SrZnSnSe₄ possesses a gap of about 2.14 eV. BaLa₂ZnO₅ is known to have a gap of around 4.7 eV. Zn₅CdSe₆ has a 2.43 eV gap. LaZn₁₁ is metallic, so its gap is 0 eV.